Going from Hg3AsSe4I to TlI, the bandgap rises from 2.13 eV to 2.8 eV.

It takes 2.59 eV to lift an electron across the bandgap of GeI2.

What is the bandgap of Cs4PbI6? It is 3.38 eV.

Another example is TlPb2Br3I2, with a bandgap of around 2.53 eV.

The accepted value for the bandgap of TeI (α) is around 1.32 eV.

For Ge38Sb8I8, Eg = 1.16 eV.

The bandgap in Bi4Cl3IO4 amounts to around 2.24 eV.

How wide is the bandgap in Hg3Te2I2? It's approximately 1.93 eV.

Take the bandgap of CrI3 to be 1.2 eV.